Cobalt triantimonide (CoSb₃) is characterized by a band gap of 0.23 eV. Consider Sb0.4Bi0.6SeI, which has a band gap of 1.34 eV. $E_g$(Pb₃Sb₈S₁₅) = 1.6 eV. What is the band gap of NiMnSb? It has none, as it is a metal. With a band gap of about 1.6 eV, Ag₅SbS₄ is a semiconductor. Ca₅Ga₂Sb₆ is characterized by a band gap of 0.43 eV.